For YAl3(BO3)4, Eg = 7.5 eV.

ThOs3B2 has a band gap of 0 eV. It is a metal.